The gap of CsPb2Cl5 (4.27 eV) is narrower than that of PbCl2 (4.88 eV).